$E_g$(RbBiS₂) = 1.36 eV. Cs₃Bi₂Cl₉ is a wide-gap material. Its band gap is 3.28 eV.